[measured] MnAu2 (I4/mmm, polycrystal, 2 K): Hall carrier density at 2 K under 16.6 kbar of hydrostatic pressure, having fallen smoothly from 6.144e28 per cubic metre at 1 atm: value = 5.447 1e28 m-3